Band gap
- Li2GeO3: 6.0 eV
- Li2PtO3: 2.3 eV